Ca2Sb2O7 has a 4.02 eV bandgap.

Ca2Cu6P5 has no bandgap: it is a metal.

CaMnBi2 is a metallic conductor, and has no bandgap.

The bandgap in Ca2CuO3 amounts to 1.7 eV.

The conduction band of CaMnO3 lies about 1.55 eV above its valence band.

Ca3GeO has a bandgap of approximately 0.8 eV.

CaMg2AlN3 is known to have a bandgap of approximately 3.54 eV.

The conduction band of KCaF3 lies 10.86 eV above its valence band.

Eg(Ca2SnO4) = 5.05 eV.

For Ba2Ca(BO2)6, the bandgap is 6.97 eV.